Band-gap energy
- Na3C3N3O3: 5.06 eV
- Ba2ZnCu2(SeO)2: 2.22 eV
- EuCu3Fe4O12: 0.12 eV
- gadolinium(III) oxide (Gd2O3): 5.3 eV
- Pr0.5Sr0.5MnO3: 0.3 eV
- Sr0.97La0.03TiO3: 3.12 eV